| Material | E_g (eV) |
|---|---|
| Sr0.95Ti0.995Cu0.005O3 | 3.3 |
| Cu2PbSiS4 | 1.69 |